Experimental results

Mn2AlB2 (Cmmm, powder, 2 K): Saturation magnetization at 2 K, averaged per Mn or Fe atom, with 50% of the Mn in Mn2AlB2 replaced by Fe by measurement -> value 0.454 muB per metal atom
Mn2AlB2 (Cmmm, 5 K): Saturation magnetization at 5 K, averaged per Mn or Fe atom, with 64% of the Mn in Mn2AlB2 replaced by Fe by measurement -> value 0.57 muB per metal atom